CuPS3
Energy gap: 2.2 eV

copper indium ditelluride
Energy gap: 0.95 eV

Rb1.54Cu0.77Ti7.23O16
Energy gap: 2.35 eV

RbTb2CuSe4
Energy gap: 1.62 eV

Cs3Cu2I5
Energy gap: 3.8 eV

CuIn5S8
Energy gap: 1.3 eV